Tl2Sn2S5 is known to have a gap of 1.17 eV.

PrTi2Al20 is a metallic conductor, and has no gap.

Ti3Se4 has a gap of 0 eV. It is a metal.

Ti0.25Zr0.75 is metallic, so its gap is 0 eV.